| Compound | $E_g$ (eV) |
|---|---|
| technetium (Tc) | 0 |
| Tc3Mo | 0 |
| Tc3W2 | 0 |
| Cd0.95Mn0.05Te | 1.66 |
| Cd0.97Be0.03Te | 1.61 |
| Ga2Se1.2Te1.8 | 1.3 |